Table 6. Gap of some solids
Material	$E_g$ (eV)
La₃Ir₄Sn₁₃	0
LaS1.86Se0.14	2.5